Experimental results

Ca0.9656Mn0.005Nd0.0196Mo0.9706W0.0294O4 (I41/a, doped, scheelite-type tetragonal, UV-vis diffuse reflectance, 300 K) was studied experimentally, and its band gap equals 3.71 eV. ZnGeN2 (Pna21, powder, beta-NaFeO2-type orthorhombic, UV-vis diffuse reflectance) was studied experimentally, and its band gap equals 3.4 eV.